Laboratory data

formula & method & band gap [eV] \\
\hline
EuCu2SiS4 (P3221) & experiment & 2.36 \\
Mo0.5W0.5S2 (P-6m2, 1 layer, scanning tunnelling spectroscopy, 300 K) & experiment & 2.2 \\
LaZrO2N (Pnma) & experiment & 2.8 \\
In0.99Ga0.01As (F-43m, temperature-dependent photoluminescence, 0 K) & experiment & 0.41 \\
Pb0.97Sn0.03Se (Fm-3m, optical absorption edge, 300 K) & experiment & 0.24 \\
GeS0.38Se0.62 (Pnma, diffuse reflectance) & experiment & 1.35 \\
Ca1.98Eu0.02Ga2GeO7 (P-421m, doped, tetragonal melilite-type, optical absorption spectroscopy) & experiment & 4.81 \\
AlAgO2 (Pna21) & experiment & 2.83 \\
CuBiSeCl2 (Pnma, powder, diffuse reflectance, 300 K) & experiment & 1.33 \\
Ti0.97Co0.03O2 (P42/mnm, doped, rutile, UV-Vis-NIR transmittance) & experiment & 2.82 \\
In0.995Se0.995B0.01 (P63/mmc, photoluminescence, 12 K) & experiment & 1.33 \\
Cu2.05Mn0.98Sn0.99Se4 (I-42m, diffuse reflectance, 295 K) & experiment & 1.21 \\